DyOBr is an insulator. Its band gap is 5.41 eV. What is the band gap of Ba2DySbO6? It is 4.52 eV. Bi0.6Dy0.4VO4 exhibits a band gap of approximately 2.62 eV. What is the band gap of dysprosium(III) oxide (Dy2O3)? It is around 5.0 eV. How wide is the band gap in TlDyP2Se6? It's 2.03 eV. ZnDy2S4 (E_g = 3.1 eV) is a wide-gap material. With a band gap of approximately 1.6 eV, Cu3DyS3 is a semiconductor. The accepted value for the band gap of CuSe3Br is about 2.0 eV. Cu2CdGeS1.6Se2.4's band gap is about 1.61 eV. Cu6Si6O18 exhibits a band gap of 3.52 eV.